Some typical values of the bandgap are 3.18 eV for Li₂Mg₂Ge₂S₆, 0.27 eV for Mg3Sb1.4Bi0.6, 3.9 eV for LiMgP0.83V0.17O4, 3.92 eV for Mg0.27Zn0.73O, 3.06 eV for K2Mg0.5Zn2.5Se4, 8.2 eV for MgBr₂, 2.04 eV for Cs₂MgGe₃Se₈, 0 eV for LaMg₂, 4.05 eV for MgSe and 2.38 eV for MgDy₂S₄.